For Tl₂Sn(AsSe₃)₂, the band gap is about 1.08 eV.

The band gap of LaTl₃ is 0 eV, as it is metallic.